Band gap
- Cs2SnCl5.11Br0.89: 4.42 eV
- Ba0.999Eu0.001ClI: 6.26 eV
- Hg₄BiSe₂Cl₅: 2.53 eV
- triniobium octachloride: 1.12 eV
- CsPbBr₂Cl: 2.57 eV
- CsSnCl1.5Br1.5: 2.26 eV